samarium tantalate
Band-gap energy: 3.68 eV

silver(I) arsenate
Band-gap energy: 1.55 eV